The band gap of KBa₂SnS₄Cl is approximately 2.3 eV.

Tl₂Sn(AsSe₃)₂ possesses a band gap of 1.08 eV.